Values from experiment

compound & method & value [%] \\
\hline
Rb (Im-3m, 295 K): Size of the relative volume drop when bcc Rb transforms to fcc at 70 kbar and room temperature (positive means fcc is denser; uncertainty 0.8 percentage points) & experiment & 1.5 \\